Values from experiment

Researchers measured Fe3Si (Fm-3m) and found that its Young's modulus is 228 GPa.
When Li0.95Mg0.05 (Im-3m, 298 K) is measured, the Young's modulus is 12 GPa.
When Fe (Im-3m, polycrystal) is measured, the Young's modulus is 205 GPa.
Researchers measured Cr2O3 (R-3c) and found that its Young's modulus is 314 GPa.
When Ti0.93Nb0.07C (Fm-3m) is measured, the Young's modulus is 481 GPa.
Researchers measured Mo5SiB2 (I4/mcm) and found that its Young's modulus is 390.3 GPa.
Researchers measured Re (P63/mmc) and found that its Young's modulus is 463 GPa.
Researchers measured SrCuSb (P63/mmc, polycrystal, 99% dense, 295 K) and found that its Young's modulus is 85 GPa.
When W (Im-3m, bcc alpha-W) is measured, the Young's modulus is 387 GPa.
Researchers measured TaC (Fm-3m) and found that its Young's modulus is 537 GPa.
When Cu2CoSnSe4 (I-42m, polycrystal, 97% dense) is measured, the Young's modulus is 60.2 GPa.
When La (P63/mmc, 4-layer polytype) is measured, the Young's modulus is 36.6 GPa.
Researchers measured HfC0.967 (Fm-3m, 296 K) and found that its Young's modulus is 461.9 GPa.
Researchers measured Ta0.53V0.47C (Fm-3m) and found that its Young's modulus is 488 GPa.
When Lu2Si2O7 (C2/m) is measured, the Young's modulus is 178 GPa.
When Ti0.45Nb0.55C (Fm-3m) is measured, the Young's modulus is 500 GPa.